Bandgap
- Cu₂O: 2.1 eV
- TeO₂: 3.8 eV
- Sr₂ScO₃CuSe: 2.95 eV
- Ga₄B₂O₉: 4.46 eV
- Sr₃Fe₂Cl₂O₅: 2.2 eV
- LiGaO₂: 5.6 eV
- La₂CaB₁₀O₁₉: 8.3 eV
- KClO₃: 8.0 eV
- MgGeO₃: 5.68 eV
- ScNbO₄: 4.8 eV